The band gap of YOs₃B₂ is 0 eV, as it is metallic. YNi₂B₂C has no band gap: it is a metal. What is the band gap of Y₄GaSbS₉? It is approximately 2.06 eV. For Y₂Rh₃Sn₅, the band gap is zero.